composition & method & value [nm] \\
\hline
LiNbO3 (R3c): Wavelength of the UV absorption edge (where absorption reaches 20 cm-1) of near-stoichiometric LiNb0.55Ta0.45O3 (45% of Nb replaced by Ta) & experiment & 300 \\